KY(WO4)2
Band gap: 4.3 eV

Al0.2Ga1.8O3
Band gap: 4.79 eV

BaNb2O6
Band gap: 3.77 eV

CdO
Band gap: 0.84 eV

TbMn2O5
Band gap: 1.4 eV

OsS2
Band gap: 2.0 eV